Band-gap energy
- Pr2O3: 3.8 eV
- Nd2Hf2O7: 5.0 eV
- Zn3Ta2O8: 4.5 eV
- MgCu2O3: 1.0 eV